Thallous chloride (TlCl) and mercury dichloride (HgCl2) have energy gaps of 3.2 and 4.4 eV, respectively.

The energy gap of Bi3O4Cl (2.8 eV) is narrower than that of Rb7Sb3Cl16 (3.27 eV).

For Hg3AsS4Cl, Eg = 2.41 eV.

What is the energy gap of CuBiSeCl2? It is approximately 1.33 eV.